Tl₄GeSe₄ has a 1.6 eV band gap. Going from RuSi0.5Ge0.5 to EuIr₄In₂Ge₄, the band gap rises from 0.2 eV to 0.26 eV. Consider Ca₃Al₂Ge₃O₁₂, which has a band gap of about 6.0 eV.